Zn4In2S7's band gap is 2.79 eV. Ba2ZnTeO6 (Eg = 3.52 eV) is a wide-gap material. The accepted value for the band gap of Sr2ZnTeO6 is approximately 4.14 eV. The band gap of ZnBi12O20 is approximately 2.69 eV. How wide is the band gap in Li2ZnSiS4? It's around 3.9 eV. CsZnPrTe3 is a semiconductor with a band gap of 2.12 eV. Zn0.33Cd0.67Se has a band gap of 1.99 eV. EuZn2Sb2 (Eg = 0.45 eV) is a narrow-gap material. The valence and conduction bands of ZnGa6Pb5S15 are separated by about 2.32 eV. How wide is the band gap in ytterbium(III) sulfide (Yb2S3)? It's 2.38 eV.